The band gap is 2.6 eV for MnZn(GeN₂)₂, 2.12 eV for CsZnLaTe₃, 2.9 eV for Zn₂In₂O₅, 3.1 eV for ZnS0.7O0.3, 2.1 eV for zirconium trisulphide, 0 eV for Zr₇₅Rh₂₅, 0 eV for zirconium monoboride (ZrB), 0 eV for Zr₃Au, 0.1 eV for zirconium diiodide and 3.2 eV for BaZr0.92Fe0.08O3.